The band gap of Ba3Si6O12N2 is approximately 5.25 eV.

Cd3Se3O10 (E_g = 4.39 eV) is a wide-gap material.

With a band gap of 6.0 eV, Y3Sc2Al3O12 is an insulator.

LaZrO2N has a band gap of 2.8 eV.

GeFe2O4 possesses a band gap of about 2.3 eV.

Take the band gap of BaTiO3 to be 3.22 eV.